Table 9. Gap of some solids
Material	E_g (eV)
C4H10N2O4	5.1
MgSn(OH)6	4.09
Cu(OH)Cl	2.4
BaTeH2(OF2)2	5.9
C22H14 (P-1)	1.78
Mg2NiH4	1.68
K3GeS3(OH)(H2O)	3.7
H2O	7.4
Ba1.812H2.618Br	3.1
Si6O3H6	2.6